Measurements on Cs4Mo5P2O22 (C2221, 296 K) yield a unit cell of a = 6.62 Å, b = 20.48 Å, c = 17.75 Å, 18.2 Å³ per atom. Measurements on DyFe6Ge6 (Cmcm, 250 K) yield a unit cell of a = 8.12 Å, b = 17.67 Å, c = 5.12 Å.